Consider CsLiMoO4, which has a band gap of 4.2 eV. With a band gap of 2.51 eV, Li2PbSiS4 is a semiconductor. What is the band gap of BiLi? It has none, as it is a metal. $E_g$(Cu3LiSn2O6) = 2.2 eV. Li2HgSnSe4 has a band gap of 1.93 eV. With a band gap of about 2.23 eV, LiCu3TiS4 is a semiconductor. LiAg3(RuO3)2 is characterized by a band gap of 0.1 eV. LaBe13 is a metal ($E_g$ = 0 eV). La2O2SO4 is known to have a band gap of 5.3 eV. The band gap of LaOCuSe is approximately 2.8 eV.